The accepted value for the band gap of CeFe4P12 is approximately 0.13 eV. ScPO4 has a wider band gap (7.2 eV) than OsP2 (1.2 eV). How wide is the band gap in EuMn2P2? It's 0.68 eV.